BaHgSnSe4 exhibits a band gap of about 1.98 eV. What is the band gap of ZnSc2Se4? It is about 1.35 eV. Lu2EuSe4 exhibits a band gap of 1.7 eV. CsCu5Se3 is known to have a band gap of 1.4 eV. LiH3(SeO3)2 (Eg = 4.9 eV) is a wide-gap material. Silver aluminum selenide has a wider band gap (2.55 eV) than SnS1.4Se0.6 (1.65 eV). HfS1.2Se0.8 is characterized by a band gap of 1.66 eV. Sn3Se5S exhibits a band gap of around 1.41 eV. Take the band gap of InSbSe3 to be 1.1 eV.